K2Fe4O7
Band gap: 1.44 eV

K2TeBr6
Band gap: 2.17 eV

KBi3S5
Band gap: 1.26 eV

K3Cu3Th2S7
Band gap: 2.49 eV

K3Ta2AsS11
Band gap: 2.21 eV

KLaGeS4
Band gap: 3.4 eV